The valence and conduction bands of AgCNO are separated by 4.0 eV.

The valence and conduction bands of Mn2As4H32S16N8 are separated by around 2.31 eV.

For Li2SrMn2N2, the band gap is zero.

The valence and conduction bands of FeC2(SN)2 are separated by approximately 3.2 eV.

Cr2N is a metallic conductor, and has no band gap.

With a band gap of 1.5 eV, Ca6As1.01Sb0.99N2 is a semiconductor.

YN possesses a band gap of approximately 1.5 eV.

Li3AlN2 (E_g = 4.4 eV) is a wide-gap material.

E_g(Mg3N2) = 2.8 eV.

Consider Ga0.999Eu0.001N, which has a band gap of about 3.39 eV.